Measured properties

HfNiSn (F-43m, 300 K) by measurement -> thermal conductivity 12 W/(m K)
BaZrS3 (Pnma, 295 K) by measurement -> thermal conductivity 1.6 W/(m K)
BaZn2Sb2 (Pnma, subtracted, 295 K) by measurement -> thermal conductivity 1.6 W/(m K)
AlN (P63mc, along c, 295 K) by measurement -> thermal conductivity 321 W/(m K)
SrMoO4 (I41/a, in the basal plane, 300 K) by measurement -> thermal conductivity 4.2 W/(m K)
FePS3 (C2/m, in the basal plane, 300 K) by measurement -> thermal conductivity 2.7 W/(m K)
Sm3Ga5O12 (Ia-3d, 298 K) by measurement -> thermal conductivity 5.9 W/(m K)
Ca2RuO4 (Pbca, along c, 295 K) by measurement -> thermal conductivity 1.8 W/(m K)
GdScO3 (Pnma, along a, 350 K) by measurement -> thermal conductivity 2.5 W/(m K)
Bi4Si3O12 (I-43d, 298 K) by measurement -> thermal conductivity 3.3 W/(m K)
Co2Ge3Te3 (R-3, polycrystal, 325 K) by measurement -> thermal conductivity 2.3 W/(m K)
Ge0.915Sn0.085 (Fd-3m, 770 nm, 295 K) by measurement -> thermal conductivity 10 W/(m K)
Y0.995Nd0.005VO4 (I41/amd, along c, 300 K) by measurement -> thermal conductivity 14 W/(m K)
Pb0.8Sn0.2Te0.9Se0.1 (Fm-3m, subtracted, 295 K) by measurement -> thermal conductivity 0.77 W/(m K)
LiCoO2 (R-3m, film, 295 K) by measurement -> thermal conductivity 9.8 W/(m K)
CaMnO3 (Pnma, 295 K) by measurement -> thermal conductivity 4.2 W/(m K)
NaSbTe2 (Fm-3m, 300 K) by measurement -> thermal conductivity 0.75 W/(m K)
BaTiS3 (P63/mmc, along c, 295 K) by measurement -> thermal conductivity 1.7 W/(m K)
CuBr (F-43m, 295 K) by measurement -> thermal conductivity 1.2 W/(m K)
Ga2O3 (C2/m, along c, 295 K) by measurement -> thermal conductivity 15 W/(m K)
Ca0.4Sr0.5Ba0.1F2 (Fm-3m, 300 K) by measurement -> thermal conductivity 2.5 W/(m K)
AgGaS2 (I-42d, in the basal plane, 300 K) by measurement -> thermal conductivity 1.5 W/(m K)
BiClO (P4/nmm, polycrystal, in the basal plane, 295 K) by measurement -> thermal conductivity 1.2 W/(m K)
InCuTe2 (I-42d, subtracted, 300 K) by measurement -> thermal conductivity 4.8 W/(m K)
Li2ZrTeO6 (R3, in the basal plane, 295 K) by measurement -> thermal conductivity 4.1 W/(m K)
ZrCo0.9Ir0.1Sb (F-43m, subtracted, 300 K) by measurement -> thermal conductivity 4.4 W/(m K)
AlN (P63mc, 295 K) by measurement -> thermal conductivity 285 W/(m K)
Pb0.3Sn0.7Te (Fm-3m, subtracted, 295 K) by measurement -> thermal conductivity 0.97 W/(m K)
BaTiS3 (P63/mmc, in the basal plane, 295 K) by measurement -> thermal conductivity 0.38 W/(m K)
ScN (Fm-3m, 2.2e+21 carriers per cm³, subtracted, 295 K) by measurement -> thermal conductivity 35 W/(m K)
Al2O3 (R-3c, in the basal plane, 295 K) by measurement -> thermal conductivity 36 W/(m K)
Ca2.988Mn0.009Mg0.003Fe1.978Al0.02Cr0.002Si3O12 (Ia-3d, 298 K) by measurement -> thermal conductivity 7.7 W/(m K)